It takes around 3.35 eV to lift an electron across the band gap of Cs₂KBiCl₆.

CsPbBr₂Cl's band gap is 2.57 eV.

Take the band gap of Bi₂YO₄Cl to be 2.5 eV.

Te₃Cl₂ exhibits a band gap of about 1.52 eV.

Eg(VOCl) = 2.0 eV.

Consider Cs2SnCl5.11Br0.89, which has a band gap of 4.42 eV.